$E_g$(Cs2CdGe3S8) = 3.38 eV. It takes around 1.97 eV to lift an electron across the band gap of HgEuGeSe4. Going from Cu2HgGeS4 to lithium magnesium germanate (Li2MgGeO4), the band gap rises from 1.6 eV to 5.47 eV.